Researchers measured Gd2Zr2O7 (Fm-3m) and found that its unit cell is a = 5.26 Å.

Researchers measured LaPaO4 (Fm-3m) and found that its unit cell is a = 5.53 Å.

When Mn2SnS4N4 (P-1, 100 K) is measured, the unit cell is 22.0 Å³ per atom.

When KRuO4 (I41/a, powder, 3.5 K) is measured, the unit cell is a = 5.6 Å, c = 12.76 Å.

When H8PdC6N4Cl4 (P21/c, 293 K) is measured, the unit cell is 12.1 Å³ per atom.

When PtO2 (P42/mnm, powder) is measured, the unit cell is a = 4.49 Å, c = 3.13 Å.

Researchers measured Na3AlH6 (P21/c) and found that its unit cell is 11.5 Å³ per atom.

Researchers measured Zn3Sn2Ru2 (Pnma, 293 K) and found that its unit cell is a = 8.22 Å, b = 4.19 Å, c = 13.62 Å, 16.8 Å³ per atom.

Researchers measured Cs2TiBr6 (Fm-3m, nanostructure) and found that its unit cell is a = 10.71 Å.

When BaTiO3 (P4mm, powder, 295 K) is measured, the unit cell is a = 4 Å, c = 4.04 Å.

Researchers measured B11H10SI (P21/c, 150 K) and found that its unit cell is 12.0 Å³ per atom.

Researchers measured C6H10ON2S (P21/c, 308 K) and found that its unit cell is 10.0 Å³ per atom.